| Compound | E_g (eV) |
|---|---|
| triniobium aluminide | 0 |
| strontium niobium oxynitride | 1.8 |
| strontium pyroniobate | 3.9 |
| Nb5Ge3 | 0 |